Band gap
- RbPbPSe4: 2.07 eV
- Pb0.97Sn0.03Se: 0.24 eV
- K2Pb3C3O9F2: 4.32 eV
- PbBr2: 4.23 eV
- PbSbO2I: 2.48 eV
- Au2Pb: 0 eV
- Pb5Sb8S17: 1.5 eV
- PbSnS2: 1.05 eV
- PdTh2: 0 eV
- Pd0.5Co0.5: 0 eV